Pd3Ag2S is a metal, with no band gap.

For CdAg2(PS3)2, the band gap is approximately 2.49 eV.

YbAgGe is a metal ($E_g$ = 0 eV).

For CsAgSe4, $E_g$ = 1.63 eV.